Sb2Se1.5Te1.5
Band gap: 0.09 eV

Pd₃Te
Band gap: 0 eV

Co₂Ge₃Te₃
Band gap: 0.77 eV

SiSbTe₃
Band gap: 0.6 eV

Tl₄PbTe₃
Band gap: 0.19 eV

MnZnTe₂
Band gap: 2.0 eV